MgBi2O6 exhibits a bandgap of 1.8 eV. E_g(Bi2Te1.584S1.416) = 0.2 eV. Bi2OS2 is a semiconductor whose bandgap is 0.99 eV. With a bandgap of 3.24 eV, Bi2Ti4O11 is a wide-gap material. RuBi3 has a bandgap of 0 eV. It is a metal. What is the bandgap of Bi0.5Y0.5VO4? It is 2.7 eV. AgBi(PSe3)2 is a semiconductor whose bandgap is 1.4 eV. RhBi2 is a metallic conductor, and has no bandgap. Si3(BiO3)4 has a bandgap of 4.35 eV. The bandgap in BaZr0.9999Bi0.0001O3 amounts to around 4.9 eV.